By experiment, one obtains for RbTiAsO5 (Pna21, 295 K) a unit cell of a = 13.26 Å, b = 6.68 Å, c = 10.77 Å, 14.9 Å³ per atom.

By experiment, one obtains for EuPdPb2 (Cmcm) a unit cell of a = 4.57 Å, b = 11.58 Å, c = 7.76 Å.

Measurements on DyNiH3SO7 (Pnma, 293 K) yield a unit cell of a = 6.97 Å, b = 7.2 Å, c = 10.25 Å, 9.9 Å³ per atom.

Measurements on FeCr2S4 (Fd-3m, powder, cubic spinel, 300 K) yield a unit cell of a = 9.99 Å.

Measurements on Cu0.5Co2.5O4 (Fd-3m) yield a unit cell of a = 8.11 Å.

Measurements on H12PtC4S2Cl2O2 (P21/c, 120 K) yield a unit cell of 11.4 Å³ per atom.

Measurements on C6H7O2N3 (P21/c, 200 K) yield a unit cell of 9.1 Å³ per atom.

By experiment, one obtains for BaCo2.5Ru3.5O11 (P63/mmc, hexagonal R-type ferrite structure, 300 K) a unit cell of a = 5.81 Å, c = 13.44 Å.